Some typical values of the band gap are 0.19 eV for Tl4PbTe3, 2.96 eV for Pb0.1Cd0.9I2, 3.2 eV for lead germanate (Pb5Ge3O11) and 0 eV for BaPb3.